Table 7. Bandgap of some solids
Material	$E_g$ (eV)
PrMo6Se8	0
PrRh2Si2	0